What is the band gap of Hg4BiS2Cl5? It is 2.52 eV.

AgCdAsS3 has a band gap of around 2.2 eV.

ZnCe6Si2S14 is a semiconductor whose band gap is 1.8 eV.

The band gap in Zn4In2S7 amounts to 2.79 eV.